{"formula": "Gd(CuSi)2 (I4/mmm, polycrystal, 20 K)", "source": "experimental", "unit cell": "c = 9.993 Å"}